Band gap
- UTeO: 0 eV
- zirconium vanadate (ZrV₂O₇): 2.05 eV
- LaMg0.6667Ta0.3333O3: 4.6 eV
- cerium dioxide (CeO₂): 3.2 eV